The energy gap is 1.07 eV in Cu2GeS0.6Se2.4, against 0.92 eV in Cu₄SnS₄. Cu2.09Zn1.06Ge0.95Se4 is known to have an energy gap of 1.31 eV. Cu₂SrSiS₄ exhibits an energy gap of 3.04 eV.